Some typical values of the band gap are 0 eV for Nb2CS2, 0 eV for LuB2C2, 0 eV for potassium graphite and 0 eV for ditantalum carbide (Ta2C).